Q: What formation enthalpy has been measured for As2S3 (P21/c, with the value derived for the crystal, at 298 K, by fluorine combustion calorimetry)?
A: -92 kJ/mol.

Q: What formation enthalpy has been measured for NbB2 (P6/mmm, give or take 0.016, one of five measurements, from −0.60 to −0.85 eV, at 298 K)?
A: -180 kJ/mol.

Task: give the experimental result for Mg2Cu (Fddd).
Answer: formation enthalpy -29.41 kJ/mol

Q: What formation enthalpy has been measured for Au2O3 (Fdd2, powder)?
A: -13 kJ/mol.

Task: give the experimental result for RhGe (Pnma).
Answer: formation enthalpy -113.8 kJ/mol

Task: give the experimental result for GaSb (F-43m, 298 K).
Answer: formation enthalpy -42 kJ/mol

Q: What formation enthalpy has been measured for Li17Sn4 (F-43m, powder, 298 K)?
A: -860.9 kJ/mol.

Q: What formation enthalpy has been measured for Cs2S (Pnma, 298.15 K)?
A: -359.8 kJ/mol.

Task: give the experimental result for SiO2 (P3121, 298 K).
Answer: formation enthalpy -910.9 kJ/mol

Q: What formation enthalpy has been measured for InSe (R3m, powder, 298 K)?
A: -118 kJ/mol.

Q: What formation enthalpy has been measured for U3Si5 (P6/mmm, hexagonal)?
A: -346 kJ/mol.

Task: give the experimental result for LaClO (P4/nmm, powder, 298 K).
Answer: formation enthalpy -1028 kJ/mol

Task: give the experimental result for Mg2Ge (Fm-3m).
Answer: formation enthalpy -103 kJ/mol

Task: give the experimental result for ThO2 (Fm-3m, cubic).
Answer: formation enthalpy -1226 kJ/mol

Q: What formation enthalpy has been measured for CsClO4 (Pnma, 298.15 K)?
A: -443.1 kJ/mol.

Task: give the experimental result for Fe2O3 (R-3c, powder, hematite (corundum type)).
Answer: formation enthalpy -826.9 kJ/mol

Q: What formation enthalpy has been measured for Gd2O3 (C2/m, powder, 298.15 K)?
A: -1820 kJ/mol.

Q: What formation enthalpy has been measured for Ag2O (Pn-3m, 298 K)?
A: -31 kJ/mol.

Q: What formation enthalpy has been measured for FeF2 (P42/mnm, 298 K)?
A: -712 kJ/mol.

Task: give the experimental result for HgBr2 (Cmc21, at 298 K).
Answer: formation enthalpy -169 kJ/mol

Task: give the experimental result for TbClO (P4/nmm, powder).
Answer: formation enthalpy -981.8 kJ/mol

Task: give the experimental result for KBF4 (Pnma, 298.15 K).
Answer: formation enthalpy -1882 kJ/mol

Task: give the experimental result for Na2CrO4 (Cmcm, 298.15 K).
Answer: formation enthalpy -1341 kJ/mol

Task: give the experimental result for GdFe2 (Fd-3m, at 298 K, by solution calorimetry).
Answer: formation enthalpy -35 kJ/mol